| Crystal | E_g (eV) |
|---|---|
| Cs2Ga2S5 | 2.91 |
| CsSn0.28Ge0.72Br3 | 2.3 |
| C8Cs | 0 |
| Cs2ZnGe3Te8 | 1.07 |
| cesium magnesium trichloride | 8.5 |
| CsZnLaTe3 | 2.12 |
| CsEuAsS3 | 2.0 |
| Cs2FeP2Se6 | 2.02 |
| CsDyZnS3 | 3.84 |
| Cs2InAgBr6 | 2.36 |